Values from experiment

In the laboratory, Nd2Zn6Ge3 (P-62m) shows a unit cell of a = 7.638 Å, c = 4.082 Å, 18.75 Å³ per atom.
In the laboratory, PbSe (Fm-3m, powder, rock salt, 300 K) shows a unit cell of a = 6.127 Å.
According to lab measurements, SiP2O7 (P63) has a unit cell of a = 4.716 Å, c = 11.917 Å, 11.48 Å³ per atom.
According to lab measurements, TeO2 (P41212) has a unit cell of a = 4.808 Å, c = 7.612 Å, 14.66 Å³ per atom.
In the laboratory, MnAsRh (P-62m) shows a unit cell of a = 6.482 Å, c = 3.714 Å, 15.02 Å³ per atom.
In the laboratory, PuIO (P4/nmm) shows a unit cell of a = 4.042 Å, c = 9.169 Å, 24.97 Å³ per atom.
According to lab measurements, LuCd3 (Cmcm) has a unit cell of a = 7.14 Å, b = 10.517 Å, c = 4.771 Å, 22.39 Å³ per atom.
In the laboratory, KSmF4 (Pnma) shows a unit cell of a = 6.24 Å, b = 3.73 Å, c = 15.57 Å, 15.10 Å³ per atom.